Experiment gives ScSnPt2 (Fm-3m) a unit cell of a = 6.514 Å, 17.28 Å³ per atom. Experiments find that ZrTe2 (P-3m1) has a unit cell of a = 3.946 Å, c = 6.624 Å. Experiment gives HfGeSe (P4/nmm) a unit cell of a = 3.69 Å, c = 8.2 Å, 18.61 Å³ per atom. Experiments find that VAsH9C3NO5F (C2/c, 293 K) has a unit cell of 9.80 Å³ per atom. Experiment gives Zn0.97Cr0.03S (P63mc, nanostructure) a unit cell of c = 6.233 Å. Experiments find that C7H6NO4 (P-1, 150 K) has a unit cell of 9.19 Å³ per atom. Experiments find that TlCr5Se8 (C2/m) has a unit cell of 20.76 Å³ per atom. Experiments find that Ca3Si2H6O10 (Cc) has a unit cell of 10.23 Å³ per atom. Experiments find that BaB6 (Pm-3m) has a unit cell of a = 4.276 Å. Experiment gives Er2Be2SiO7 (P-421m, powder, 295 K) a unit cell of c = 4.741 Å. Experiment gives LaNi5Sn (P63/mmc) a unit cell of a = 4.958 Å. Experiment gives C5H16P2O10N2 (P-1, 193 K) a unit cell of 8.76 Å³ per atom. Experiments find that Sm0.4Ca0.6MnO3 (Pnma, ceramic, orthorhombic perovskite, Pnma setting, 300 K) has a unit cell of b = 7.532 Å, c = 5.387 Å. Experiment gives B5Pb2IO9 (Pnn2, 293 K) a unit cell of a = 11.561 Å, b = 11.7 Å, c = 6.524 Å, 12.98 Å³ per atom. Experiment gives Nb3Pt (Pm-3n) a unit cell of a = 5.139 Å, 16.96 Å³ per atom. Experiments find that C14H18F2GeI4N2 (P21/c, 150 K) has a unit cell of 13.55 Å³ per atom.